Band gap
- Cs2SnS14: 2.44 eV
- cesium hexaiodoplatinate(IV) (Cs2PtI6): 1.3 eV
- Cs2SnI5.28Br0.72: 1.29 eV
- Cs2AgF4: 2.2 eV
- CsSn2Br5: 3.3 eV
- Cs2HgSn3Se8: 1.96 eV
- cesium metavanadate (CsVO3): 3.1 eV
- Cs4PbCl6: 4.37 eV
- Cs2NaYI6: 3.65 eV
- Cs2HgSn3S8: 2.72 eV